| compound | unit cell, experimental |
|---|---|
| Tl3PbCl5 (P41) | a = 8.45 Å, c = 14.91 Å, 29.6 Å³ per atom |
| Ge2Sb2Te5 (P-3m1) | a = 4.25 Å, c = 17.27 Å |
| HoBRh3 (Pm-3m) | a = 4.16 Å, 14.4 Å³ per atom |
| Sr3Cr2O8 (C2/c, powder, monoclinic orbitally ordered phase, 1.6 K) | a = 9.66 Å, b = 5.54 Å, c = 13.79 Å |
| MnC2(SN)2 (C2/m, powder, 1.5 K) | a = 10.84 Å, b = 3.88 Å, c = 6.22 Å |
| Cs2MnF6 (Fm-3m, powder) | a = 8.92 Å |
| CaTiN2 (Pmn21, 293 K) | a = 3.61 Å, b = 7.54 Å, c = 3.94 Å, 13.4 Å³ per atom |
| Er2Ni2Sn (P4/mbm) | a = 7.27 Å |